Tl4PbSe3 is a narrow-gap material whose band gap is 0.34 eV.

For Cs2CdGe3Se8, $E_g$ = 2.49 eV.

The band gap in CuCrSnSe4 amounts to 0.5 eV.

What is the band gap of MoSe2? It is 1.1 eV.

The band gap of BaPd(SeO3)2 is around 2.15 eV.

For RbPbPSe4, $E_g$ = 2.07 eV.

The band gap in KEuPSe4 amounts to 1.88 eV.

What is the band gap of Ba2AsSbSe5? It is 1.43 eV.

SrGeOSe2 has a band gap of 3.16 eV.

Cu2CdSnSe4's band gap is 0.94 eV.